CeVO4 possesses a band gap of about 1.8 eV.

For NaOsO3, the band gap is about 0.1 eV.

For Ba2In2Si3O10S, the band gap is about 4.64 eV.

Take the band gap of Pb3Nb2O8 to be around 2.72 eV.

It takes 4.0 eV to lift an electron across the band gap of Li4WO5.

How wide is the band gap in Ho2O3? It's 5.3 eV.